Eg(Cd0.37Zn0.63Se) = 2.23 eV. Bi2Se3 possesses a band gap of 0.27 eV. Ga2Se0.6Te2.4 is characterized by a band gap of 1.2 eV. SnS1.7Se0.3 and BaGa2SnSe6 have band gaps of 1.87 and 1.95 eV, respectively. CoSe2 is a metal, with no band gap.